As measured, Al4C3 (R-3m, the highest of six Raman-active modes, at room temperature, by Raman spectroscopy, on a powder) is found to have a highest zone-centre phonon of 864 cm⁻¹.

As measured, NaAuC2 (P4/mmm, powder) is found to have a highest zone-centre phonon of 1997 cm⁻¹.